Table 3. Gap of some solids
Material	E_g (eV)
BaZn2As2	0.23
BaHf0.45Zr0.55S3	1.88
Ba2YNbO6	3.8
Cu2BaSnSe2S2	1.63